Band gap
- Cu3YTe3: 0.72 eV
- Pt2Si2Y: 0 eV